Measured properties

Researchers measured Ca0.84Sr0.16MoO4 (I41/a, 293 K) and found that its unit cell is a = 5.259 Å, c = 11.55 Å. When Li3Nd2B3O9 (P21/c) is measured, the unit cell is 10.29 Å³ per atom. Researchers measured NdAu3Al7 (R-3c, 295 K) and found that its unit cell is a = 8.089 Å. Researchers measured H10C3SN3Cl (P-1, 293 K) and found that its unit cell is 10.10 Å³ per atom.